{"formula": "Pd (Fm-3m): Change in volume per metal atom of fcc Pd when 25 at.% of the Pd is replaced by Cu, V(Pd0.75Cu0.25) minus V(Pd), without hydrogen (negative: the lattice contracts)", "source": "experimental", "value [A^3 per metal atom]": -0.64}